For ZrAs, the band gap is zero. Zr4Al3 is a metal ($E_g$ = 0 eV).